Laboratory data

composition & method & unit cell \\
\hline
H2CCl2 (Pbcn, 293 K) & experiment & a = 3.984 Å, b = 7.863 Å, c = 9.357 Å, 14.66 Å³ per atom \\